Lu2MnCoO6 (P21/c, powder, 295 K) by measurement -> unit cell a = 5.164 Å, b = 5.547 Å
Ti2CuSb3 (P-4m2) by measurement -> unit cell a = 3.924 Å, c = 8.645 Å, 22.18 Å³ per atom
NaBiI4O12 (Cc, 273 K) by measurement -> unit cell 15.65 Å³ per atom
VCl2 (P-3m1) by measurement -> unit cell c = 5.83 Å
H7C3N6Cl (C2/m) by measurement -> unit cell 9.81 Å³ per atom
Bi4Rh (Ia-3d, powder, cubic Ia-3d, 300 K) by measurement -> unit cell a = 14.93 Å
EuC2S2N2 (C2/c) by measurement -> unit cell 18.84 Å³ per atom
BaCaAlF7 (P2/c, 293 K) by measurement -> unit cell 13.59 Å³ per atom
C11H8N2 (P-1, 296 K) by measurement -> unit cell 10.83 Å³ per atom
LaSn3 (Pm-3m) by measurement -> unit cell a = 4.774 Å
LuBiPt (F-43m, powder, 295 K) by measurement -> unit cell a = 6.586 Å
Tl3VS4 (I-43m) by measurement -> unit cell a = 7.504 Å, 26.41 Å³ per atom
CdNi3C (Pm-3m, powder) by measurement -> unit cell a = 3.84 Å
MgTeMoO6 (P21212, 296 K) by measurement -> unit cell a = 5.038 Å, b = 5.269 Å, c = 8.899 Å, 13.12 Å³ per atom
Y2Si2O7 (P-1, powder) by measurement -> unit cell a = 6.586 Å, b = 6.629 Å, c = 12.027 Å
NaGd0.8Yb0.18Er0.02F4 (P-6, doped, hexagonal beta phase, 298 K) by measurement -> unit cell a = 6.012 Å, c = 3.585 Å
Ag0.925Sb0.075 (Fm-3m) by measurement -> unit cell a = 4.128 Å
CaPtSi3 (I4mm, powder, 298 K) by measurement -> unit cell c = 9.88 Å
DyBiPt (F-43m) by measurement -> unit cell a = 6.644 Å
Al2.855Ge0.145Ni2 (P-3m1) by measurement -> unit cell a = 4.041 Å, c = 4.881 Å
Zn0.92Pb0.07Cr2Se4 (Fd-3m, doped, cubic spinel, 293 K) by measurement -> unit cell a = 10.493 Å
Yb4As6Rh7 (Im-3m) by measurement -> unit cell a = 8.254 Å, 16.54 Å³ per atom
Cu2ZnSn0.6Ge0.4Se4 (I-4) by measurement -> unit cell a = 5.66 Å, c = 11.235 Å
Cr4Mo (Im-3m) by measurement -> unit cell a = 2.94 Å
Fe2Mo3O8 (P63mc) by measurement -> unit cell a = 5.773 Å, c = 10.054 Å, 11.16 Å³ per atom
Mg3WN4 (Pmn21, powder, 295 K) by measurement -> unit cell a = 6.751 Å, b = 5.854 Å, c = 5.232 Å
CuInS1.6Se0.4 (I-42d) by measurement -> unit cell a = 5.584 Å, c = 11.149 Å
KRuF6 (R-3, powder) by measurement -> unit cell a = 7.46 Å
NdH8C2S2NO9 (P-1, 293 K) by measurement -> unit cell 9.93 Å³ per atom
Cr3B7ClO13 (F-43c) by measurement -> unit cell a = 12.132 Å, 9.30 Å³ per atom
CaMn2P2 (P-3m1, trigonal CaAl2Si2-type, 293 K) by measurement -> unit cell a = 4.097 Å, c = 6.847 Å
Sn(HgSe2)2 (I-4) by measurement -> unit cell a = 5.779 Å, c = 11.558 Å